Reported measurements

formula, source, unit cell
"RbMnBi (P4/nmm, powder, 4.2 K)", measured, c = 8.54 Å
"Ag5C6S6 (C2/m, 293 K)", measured, 16.3 Å³ per atom
"NbC (Fm-3m, powder, rock salt cubic)", measured, a = 4.47 Å
CeCrS3 (Pnma), measured, "a = 7.76 Å, b = 3.79 Å, c = 13.16 Å"
"PbS (Fm-3m, powder)", measured, a = 5.93 Å
"HCS (P21/c, 293 K)", measured, 13.8 Å³ per atom
HfC0.98 (Fm-3m), measured, a = 4.64 Å
"PH3O4 (P21/c, 293 K)", measured, 9.8 Å³ per atom
Co4GeC13O13 (P-1), measured, 16.6 Å³ per atom
Sb2Te3 (R-3m), measured, "a = 4.25 Å, c = 29.96 Å, 31.2 Å³ per atom"
"Cu2ZnSnS4 (I-4, film)", measured, a = 5.42 Å
NaBrO3 (P213), measured, "a = 6.72 Å, 15.2 Å³ per atom"